Table 4. Band gap of some solids
Material	E_g (eV)
Y4O4Se2.83	1.28
Ba3In2O5Cu2S0.5Se1.5	1.44
Ti0.96Cu0.04O2	3.06
Sr3Ti2O5F4	3.51
Pb2VO2(SeO3)2Cl	2.41
Dy2Mo2O7	0.17
In2O3(ZnO)3	2.6
Si4Al2O2N6	6.2
KAl0.33Te1.67O6	2.05
Bi2MoO6	2.7